{"formula": "La1.85Ba0.15CuO4 (Cmce, 90 K)", "source": "measured", "unit cell": "c = 5.351 Å"}
{"formula": "ErInAg2 (Fm-3m)", "source": "measured", "unit cell": "a = 6.882 Å, 20.37 Å³ per atom"}
{"formula": "EuFeO3 (Pnma, powder, 295 K)", "source": "measured", "unit cell": "a = 5.593 Å, b = 7.688 Å, c = 5.377 Å"}
{"formula": "Cr3Co3Ni3Pd (Fm-3m)", "source": "measured", "unit cell": "a = 3.609 Å"}